Some typical values of the band gap are 1.8 eV for Se (hexagonal), 0 eV for SnMo₆Se₈, 1.72 eV for Sr₂Sb₂Se₃O₂, 1.86 eV for TlGaSn₂Se₆, 2.64 eV for LiGaGe₂Se₆ and 1.56 eV for PrLuSe₃.